Measured properties

compound	resistivity (experimental) [μΩ cm]
WB2 (P63/mmc, polycrystal, 295 K)	23
Gd (P63/mmc, in the basal plane, 295 K)	135
Cr2AlC (P63/mmc, 295 K)	74
TiN (Fm-3m, 298 K)	13
Nb3Sb (Pm-3n, 300 K)	72
YV4(CuO4)3 (Im-3, polycrystal, 300 K)	1170
CoSi2 (Fm-3m, film, 300 K)	17
LuNi2B2C (I4/mmm, in the basal plane, 295 K)	47
SmPt3Si (P4mm, polycrystal, 295 K)	99
CoSn (P6/mmm, along c, 295 K)	3
CoS2 (Pa-3, 295 K)	260
BaRuO3 (P63/mmc, 4-layer polytype, film, in the basal plane, 295 K)	810
KOs2O6 (Fd-3m, 295 K)	300
Bi2Rh2O7 (Fd-3m, film, 25 nm, 300 K)	1000
NdNiO3 (Pnma, 300 K)	1200
Pd0.79Ag0.21 (Fm-3m, face-centred cubic solid solution, 298 K)	39
CaSi2 (R-3m, 6-layer polytype, 295 K)	56
Cu3Sn (Cmcm, polycrystal, 295 K)	8.9